Some typical values of the band gap are 2.49 eV for K₃Cu₃Th₂S₇, 0 eV for ThSi₂, 5.75 eV for ThO₂, 0 eV for ThPS, 2.22 eV for ThSO, 0 eV for Os₃Th₇, 2.5 eV for Fe₁₀Ti₁₀O₃₅, 3.22 eV for BaTiO₃, 3.6 eV for KTiNbO₅ and 2.97 eV for TiOF₂.